The bandgap of Cd0.5Ca0.5O is about 2.83 eV. Cu0.11Li0.89GaO2 (E_g = 3.0 eV) is a semiconductor.